Sr0.25Pb1.75GeSe4 is a semiconductor. Its band gap is approximately 1.45 eV. Ge0.914Sn0.086 is a semiconductor whose band gap is 0.59 eV.